TlDyP2Se6
Band gap: 2.03 eV

CuIn3Se5
Band gap: 1.21 eV

CuInGeSe4
Band gap: 1.26 eV

GePb4Se5
Band gap: 0.35 eV

Ba3Sc2Cu2Se2O5
Band gap: 3.09 eV

RbHfCuSe3
Band gap: 1.2 eV